The conduction band of CaF2 lies about 12.0 eV above its valence band.

What is the band gap of Ca2NiOsO6? It is 0.33 eV.

Ca3Cu2O4Cl2 possesses a band gap of around 1.4 eV.

What is the band gap of CaTiO3? It is 3.5 eV.

Ca2FeOsO6 possesses a band gap of around 1.2 eV.

With a band gap of around 1.98 eV, Ca2CdP2 is a semiconductor.

The valence and conduction bands of Ca2Sn are separated by about 0.9 eV.

It takes 4.4 eV to lift an electron across the band gap of CaTa4O11.

The band gap of Ca is 0 eV, as it is metallic.

What is the band gap of Ca5Sb2(NH)2? It is 1.88 eV.